Table 2. Forbidden gap of some solids
Material	E_g (eV)
SnS1.25Se0.75	1.71
Cs2CdSn3Se8	2.16
Cs2SnI5.28Br0.72	1.29
K2SnAs2S6	1.89
Cs2SnI3.18Br2.82	1.52
ZnSnP14	1.6